Going from K4Ce2Ta10O30 to rubidium lanthanum tantalate (RbLaTa2O7), the band gap rises from 2.3 eV to 3.88 eV. Ba3Ta2Se9 is characterized by a band gap of about 1.6 eV. For Ta2Se, the band gap is zero.